The bandgap of mercury thioindate (HgIn₂S₄) is 2.0 eV.

With a bandgap of 2.09 eV, Ga0.6In1.4Se3 is a semiconductor.

The bandgap in CuCd₂InSe₄ amounts to about 1.05 eV.

What is the bandgap of indium metal (In)? It has none, as it is a metal.

The bandgap of InPd is 0 eV, as it is metallic.

CuInS0.8Se1.2 and AgInS₂ (chalcopyrite) have bandgaps of 1.09 and 1.9 eV, respectively.

CuIn₅Se₈ possesses a bandgap of 1.32 eV.

Nb₃In is a metal, with no bandgap.

Ca₂InSbO₆ is characterized by a bandgap of approximately 4.5 eV.